Some typical values of the bandgap are 4.35 eV for Sr2SiS4 and 1.98 eV for CaIn2S4.